BaSn₅ is metallic, so its band gap is 0 eV. What is the band gap of NaSn₂As₂? It has none, as it is a metal. How wide is the band gap in BaSnS₂? It's 2.4 eV. How wide is the band gap in BaZr0.5Sn0.5O3? It's 4.2 eV. How wide is the band gap in SnP₂S₆? It's 2.3 eV. For Li₂SnS₃, the band gap is around 2.38 eV. MgSrSnSe₄ has a 1.8 eV band gap. The band gap of PtSn₄ is 0 eV, as it is metallic. The band gap is 3.26 eV in Li₂CdSnS₄, against 2.0 eV in Ag₂MnSnS₄.